UNi₂Ge₂ is a metallic conductor, and has no gap. What is the gap of U₃Ni₃Sb₄? It is 0.27 eV. UCoGa has no gap: it is a metal. Ni₂SnU₂ is a metal (Eg = 0 eV). U₃Cu₃Sn₄ has no gap: it is a metal. U₂Pt₂In has no gap: it is a metal. C₂RhU₂ is a metallic conductor, and has no gap. UB₂ has no gap: it is a metal. For UCoAl, the gap is zero. UMn₂Ge₂ is a metal (Eg = 0 eV).